Some typical values of the forbidden gap are 4.9 eV for LiH3(SeO3)2, 4.88 eV for KH3(SeO3)2, 5.6 eV for Cs2HfCl6 and 1.7 eV for RbHfCuS3.